Band gap
- Cs₂MgSn₃Se₈: 1.92 eV
- SnPbO₃: 2.8 eV
- Sr₂SnO₄: 4.6 eV
- BaGa₂SnSe₆: 1.95 eV
- Sr₂SnS₅: 2.38 eV
- CsInSnS₄: 2.92 eV
- NaSnP: 0.95 eV
- ZnSnO₃: 3.5 eV
- ScV₆Sn₆: 0 eV
- Cs₂ZnSn₃Se₈: 2.12 eV